Forbidden gap
- SiMo3: 0 eV
- MgMo6S8: 0 eV